[experimental] Ta3AlC2 (P63/mmc, powder): Fraction of the outer metal sites (4f, next to the Al layers) still held by Ta in (Ta0.38Ti0.62)3Al0.81C2, against 0.466 on the central metal layer: Ti replaces Ta preferentially in the outer layers: value = 0.34 site fraction
[experimental] YCo5 (P6/mmm): Fraction of the 2c cobalt sites (those in the yttrium plane) occupied by Ni in YCo4.5Ni0.5, where Ni replaces 10% of the Co; above the random share of 0.10, so Ni prefers 2c to 3g: value = 0.16 site fraction